BaSF's band gap is 2.7 eV. For KCeSiS4, $E_g$ = 2.68 eV.